| Crystal | E_g (eV) |
|---|---|
| KV3O8 | 1.91 |
| ScV0.6P0.4O4 | 3.2 |